TaPbS2 is a metal (Eg = 0 eV). Pb0.94Ge0.06Se exhibits a band gap of around 0.28 eV.